Band gap
- LuRh₅: 0 eV
- ZnLu₂S₄: 3.7 eV
- Lu(FeGe)₂: 0 eV
- Lu₂O₂Bi: 0 eV
- Lu₂SO₂: 4.48 eV
- Os₂Lu: 0 eV
- Cs2NaLu0.995Ce0.005Br6: 6.46 eV
- Lu: 0 eV
- LuB₁₂: 0 eV
- LuMo₆S₈: 0 eV